composition & method & elastic constant C23 [GPa] \\
\hline
In4Se3 (Pnnm) & experiment & 22.4 \\
Bi2Fe4O9 (Pbam, 295 K) & experiment & 63.4 \\
KClO4 (Pnma) & experiment & 11.7 \\
Na0.968Ca0.032Al0.968Mg0.032Si2O6 (C2/c) & experiment & 87 \\
CsP(HO2)2 (P21/m) & experiment & 14.5 \\
Co2SiO4 (Pnma) & experiment & 105 \\
NaAlSi3O8 (P-1) & experiment & 5 \\
AlHO2 (Pmn21) & experiment & 49.7 \\
Mn2SiO4 (Pnma) & experiment & 95.2 \\